Fe2Ge2La
Energy gap: 0 eV

Mn0.55Zn0.45GeN2
Energy gap: 2.6 eV

Cs2MgGe3Se8
Energy gap: 2.04 eV

Ti0.77Ge0.23O2
Energy gap: 3.03 eV